Values from experiment

composition, source, unit cell
"LiH9C5O2 (P21/c, 298 K)", measured, 9.21 Å³ per atom
"Se (P21/c, 150 K)", measured, "a = 9.2 Å, b = 8 Å, c = 12.735 Å"
"NbAs2 (C2/m, powder)", measured, "a = 9.402 Å, b = 3.395 Å, c = 7.821 Å"
"NdSb (Fm-3m, rock salt)", measured, a = 6.336 Å
"Zr0.9Cd0.1O2 (P42/nmc, nanostructure, 295 K)", measured, "a = 3.602 Å, c = 5.206 Å"
PbO (Pbcm), measured, "a = 5.489 Å, b = 5.891 Å, c = 4.775 Å, 19.30 Å³ per atom"
"Cs2TiAg2S4 (P42/mcm, 153 K)", measured, "a = 6.024 Å, c = 13.566 Å"
CrSb (P63/mmc), measured, "a = 4.108 Å, c = 5.44 Å, 19.88 Å³ per atom"
B4PF9 (Pnma), measured, "a = 13.893 Å, b = 10.578 Å, c = 6.075 Å, 15.94 Å³ per atom"
"Rb3U3Ge2O13 (P-62c, 293 K)", measured, "a = 9.801 Å, c = 8.42 Å, 16.68 Å³ per atom"
"C10H11O2 (C2, 200 K)", measured, 9.49 Å³ per atom
Ca11Re4O24 (I41), measured, "a = 11.07 Å, c = 16.093 Å, 12.64 Å³ per atom"